Table 9. Bandgap of some solids
Material	Eg (eV)
LaZrO₂N	2.8
Ga0.999Eu0.001N	3.39
yttrium(III) nitride	1.5
lithium zinc nitride	1.98
Zn0.76Ga0.24N0.24O0.76	2.83
Mn₂As₄H₃₂S₁₆N₈	2.31